Monopotassium phosphate's forbidden gap is approximately 7.0 eV.

How wide is the forbidden gap in Sr2Ni0.2Zn0.8TeO6? It's around 4.05 eV.

Strontium metaplumbate is characterized by a forbidden gap of 1.76 eV.

Consider Sr3Sc2Ag2Se2O5, which has a forbidden gap of 2.4 eV.